cerium scandate (CeScO3)
Band gap: 2.91 eV

ScPdSi
Band gap: 0 eV